Table 3. Gap of some solids
Material	Eg (eV)
YB₂C₂	0
lanthanum tetraboride (LaB₄)	0
chromium monoboride	0
BaSn₅	0
Ba₅(BO₃)₃F	5.3
BaMn₂Sb₂	0.41